The energy gap is 1.8 eV for K3AgSn3Se8, 0.31 eV for Dy4Ti(SeO)4, 0.26 eV for (TaSe4)2I and 1.22 eV for Sn2SbSe2I3.